The band gap of Ba0.75Sr1.25ZnWO6 is 3.58 eV.

Zn(OH)F has a wider band gap (3.6 eV) than ZnFe2O4 (1.9 eV).

Na2Zn2S3 is a wide-gap material whose band gap is 3.6 eV.

For ZnRh2O4, the band gap is about 2.2 eV.

What is the band gap of RbZn4As3? It is 0.58 eV.